Forbidden gap
- EuTe: 2.0 eV
- Eu2ZnGe2S6O: 2.35 eV
- EuIr4In2Ge4: 0.26 eV
- Eu4O4Se3: 1.26 eV